Magnesium selenide has an energy gap of about 4.05 eV.

TlErP2Se6 has an energy gap of 2.13 eV.

With an energy gap of around 0.41 eV, Hg0.85Mn0.15Se is a narrow-gap material.

What is the energy gap of niobium triselenide? It has none, as it is a metal.